Table 9. Forbidden gap of some solids
Material	$E_g$ (eV)
LaPd₃	0
U₂Pd₂In	0
CaPd₂Ge₂	0
K₂PdCl₄	1.83